SnSe0.8Te0.2
Energy gap: 0.6 eV

La2TeO6
Energy gap: 4.3 eV